YGa5Co is a metallic conductor, and has no gap. Cobalt(II) titanate (CoTiO3) is a semiconductor with a gap of around 2.25 eV. For C2CoTh, the gap is zero. Dicobalt boride is a metal (Eg = 0 eV).